- Xe (Fm-3m, experimental value quoted from Haensel et al.): band gap (lab-measured) 9.28 eV
- In2FeS3.6Se0.4 (Fd-3m, optical transmission edge, 300 K): band gap (lab-measured) 1.33 eV
- SnZr0.58Ti0.42Se3 (Pnma, orthorhombic needle-like phase, diffuse reflectance): band gap (lab-measured) 0.78 eV
- CaMgSi (Pnma, photoemission): band gap (lab-measured) 0.26 eV